cobalt diphosphide
Band gap: 0.34 eV

LaCo2P2
Band gap: 0 eV

Ti4Co2O
Band gap: 0 eV

BaCo2Al9
Band gap: 0 eV

CoLu3
Band gap: 0 eV

ThGa4Co
Band gap: 0 eV

bismuth cobaltate (BiCoO3)
Band gap: 1.7 eV

CoSn3
Band gap: 0 eV

YCo2
Band gap: 0 eV

La2Co2Se2O3
Band gap: 1.4 eV